Zn0.33Cd0.67Se is a semiconductor with a forbidden gap of 1.99 eV. The forbidden gap is 3.57 eV in lithium gallium diselenide (LiGaSe2), against 1.73 eV in Hf3SeS5. Pb7Bi4Se13's forbidden gap is approximately 0.29 eV. Thallium monoselenide is characterized by a forbidden gap of 0.74 eV. HfS0.8Se1.2 is known to have a forbidden gap of about 1.54 eV.